For Na2H3C3N3O4, the energy gap is 5.06 eV. C5H6ClN3O2 is a semiconductor with an energy gap of 2.87 eV.